[measured] La3Pt4 (R-3, rhombohedral Pu3Pd4-type, hexagonal setting): unit cell = a = 13.8 Å, c = 5.83 Å
[measured] EuB8O15 (P21, 100 K): unit cell = 12.12 Å³ per atom
[measured] MnHg (Pm-3m): unit cell = a = 3.325 Å, 18.38 Å³ per atom
[measured] ReNCl4 (I4): unit cell = a = 8.267 Å, c = 4.051 Å